Take the bandgap of CuNbN₂ to be around 1.3 eV.

CaSiN₂ (orthorhombic) has a 4.16 eV bandgap.

LiGe₂N₃ has a bandgap of 4.16 eV.

Dy₂Mo₂O₇ is a narrow-gap material with a bandgap of around 0.17 eV.

Mo₃C₂ is a metallic conductor, and has no bandgap.

The bandgap of SmMo₆Se₈ is 0 eV, as it is metallic.

With a bandgap of 4.2 eV, CsLiMoO₄ is a wide-gap material.

The conduction band of Ni₂Mo₃O₈ lies 1.7 eV above its valence band.

The bandgap of KMo₆S₈ is 0 eV, as it is metallic.

The bandgap of Mo0.8Rh0.2 is 0 eV, as it is metallic.